Some typical values of the band gap are 0.14 eV for SnTe(PbSe)4 and 0.49 eV for PbTb2Te4.